Going from K₂Ag₂GeSe₄ to AgGaGe₂Se₆, the forbidden gap rises from 2.0 eV to 2.15 eV. Ag₂GeS₃ is a semiconductor with a forbidden gap of 1.98 eV. Eu₃Ag₂Ge₂Se₈ ($E_g$ = 2.0 eV) is a semiconductor. Another example is silver bismuth tetraiodide (AgBiI₄), with a forbidden gap of around 1.72 eV. Consider Cd₂GaAgS₄, which has a forbidden gap of about 2.28 eV. How wide is the forbidden gap in Cs₂TiAg₂S₄? It's 2.44 eV. Ag₈GeTe₆ is a narrow-gap material with a forbidden gap of 0.43 eV. Ag₃AuTe₂ is a semiconductor whose forbidden gap is around 0.58 eV. For silver niobate (AgNbO₃), $E_g$ = 2.8 eV.